Cu0.88Ga0.815Ge0.17S2 (E_g = 2.15 eV) is a semiconductor. The band gap in Ga0.2In0.8Sb amounts to 0.23 eV. The band gap of AuGa is 0 eV, as it is metallic. Dy₄GaSbS₉ is a semiconductor whose band gap is 2.58 eV. It takes 1.68 eV to lift an electron across the band gap of CuGaSe₂. The band gap of GaP0.2As0.8 (1.65 eV) is narrower than that of Zn0.51Mn0.49Ga2Se4 (2.38 eV). TlGaSnSe₄ (E_g = 1.95 eV) is a semiconductor. What is the band gap of YGa₂? It has none, as it is a metal. Ga0.90In0.10Se has a 1.92 eV band gap.